Experimental results

[lab-measured] Ag (Fm-3m, film): Temperature at which metastable hcp (2H) silver spontaneously transforms to the hexagonal 4H polytype, which lies in energy between hcp and the fcc ground state; not an equilibrium transition temperature: value = -4 degrees C